| Compound | Gap (eV) |
|---|---|
| BaBiBS4 | 2.34 |
| Ba2As2S5 | 2.02 |
| Sb2S3 | 1.7 |
| Bi2S3 | 1.3 |
| RbTaGeS5 | 1.92 |
| Na2Ga2SiS6 | 3.93 |
| AgTlS2 | 1.1 |
| Yb2S3 | 2.38 |
| La2CuSbS5 | 2.06 |
| NaMo6S8 | 0 |